Table 2. Band gap of some solids
Material	$E_g$ (eV)
Ba2YGaTe5	1.08
LaS3Y	2.0